E_g(Cs4HgSe4HO0.5) = 1.7 eV.

The band gap of RbHgSbSe3 is approximately 1.75 eV.

Cd0.2995Hg0.7005Te is a narrow-gap material whose band gap is about 0.23 eV.

The conduction band of HgGaInS4 lies 2.41 eV above its valence band.